The band gap is 5.33 eV for Zn2BHO4 and 0.62 eV for trivanadium pentoxide.